Tetratitanium heptaoxide has a 0.25 eV bandgap.

Take the bandgap of ScCuCa0.05O2 to be approximately 3.93 eV.

The conduction band of Li0.062Ni0.938O lies about 3.89 eV above its valence band.

Zn2BHO4 is an insulator whose bandgap is 5.33 eV.

The bandgap of rubidium lanthanum tantalate is about 3.88 eV.

Magnesium molybdate (MgMoO4) exhibits a bandgap of approximately 4.97 eV.

SrCu2O2 ($E_g$ = 3.3 eV) is a wide-gap material.

Cerium orthoniobate is a wide-gap material whose bandgap is 3.25 eV.

For copper(II) orthovanadate (Cu3V2O8), the bandgap is about 2.0 eV.

It takes 4.37 eV to lift an electron across the bandgap of lithium iodate.